Table 3. Band gap of some solids
Material	$E_g$ (eV)
Cu2CdGeS1.6Se2.4	1.61
Cd4SiSe6	1.95
CsCdTmTe3	2.01
Mn0.5Cd0.5S	2.24
CeBe13	0
CeMg2	0
CeIr2	0
CsCuCe2S6	2.0
CeFeGe3	0
CeNi2Sn2	0